Take the bandgap of CsCu5Se3 to be 1.4 eV. Cesium hexabromoplatinate (Cs2PtBr6) is a semiconductor whose bandgap is 1.88 eV. The accepted value for the bandgap of caesium bismuthide (Cs3Bi) is approximately 0.5 eV. Eg(CsCuCe2S6) = 2.0 eV. For CsPbPSe4, the bandgap is about 2.08 eV. How wide is the bandgap in Cs2FeAgCl6? It's approximately 1.55 eV. Eg(CsPbBr2.1Cl0.9) = 2.47 eV. The bandgap is 3.38 eV in Cs4PbI6, against 2.4 eV in CsAgTeS3. For Cs3Bi0.96Sb1.04Br9, Eg = 2.47 eV.